## Ag2PdO2 (Immm, powder)
Experimental results
unit cell: b = 4.555 Å

## Na2Ge2Se5 (Pna21, 293 K)
Experimental results
unit cell: a = 14.095 Å, b = 6.167 Å, c = 10.991 Å, 26.54 Å³ per atom

## Li3Ca0.435Sr0.565MnN3 (R-3, 295 K)
Experimental results
unit cell: a = 5.811 Å, c = 18.851 Å

## AlMo4S8 (F-43m)
Experimental results
unit cell: a = 9.719 Å, 17.65 Å³ per atom

## N2Se2SCl (Pbca, 120 K)
Experimental results
unit cell: a = 7.834 Å, b = 15.228 Å, c = 8.572 Å, 21.30 Å³ per atom

## CdBiSe2I (C2/m, 293 K)
Experimental results
unit cell: 29.18 Å³ per atom

## Sm2O3 (Ia-3, powder)
Experimental results
unit cell: a = 10.934 Å

## Ga4Bi2O9 (Pbam, 293 K)
Experimental results
unit cell: a = 7.733 Å, b = 8.173 Å, c = 5.823 Å, 12.27 Å³ per atom

## LaCd (Pm-3m)
Experimental results
unit cell: a = 3.91 Å, 29.89 Å³ per atom

## TbScGe (I4/mmm, powder)
Experimental results
unit cell: a = 4.24 Å, c = 15.41 Å

## Tl4PbSe3 (P4/ncc, tetragonal)
Experimental results
unit cell: a = 8.535 Å, c = 12.687 Å

## CePd2P2 (I4/mmm, powder, ThCr2Si2-type tetragonal, 300 K)
Experimental results
unit cell: a = 4.16 Å, c = 9.9 Å